Cadmium titanate is a semiconductor with a band gap of 2.8 eV.

For K2Cd(SeO3)2, E_g = 4.77 eV.